Going from CsBa2Nb3O10 to CsCu2Br3, the band gap rises from 3.25 eV to 3.89 eV.

Cs2CdGe3S8 is a wide-gap material whose band gap is 3.38 eV.

E_g(CsMgI3) = 4.8 eV.